Gap
- BaZr0.8Sn0.2O3: 4.5 eV
- neodymium stannate: 3.5 eV